The band gap is 4.9 eV for Yb2O3, 0.3 eV for Pr0.5Sr0.5MnO3, 6.05 eV for Na2Ca2(CO3)3 and 2.7 eV for YVSe2O8.